The forbidden gap in IrSe2 amounts to approximately 1.0 eV. ZrIr2 has a forbidden gap of 0 eV. It is a metal.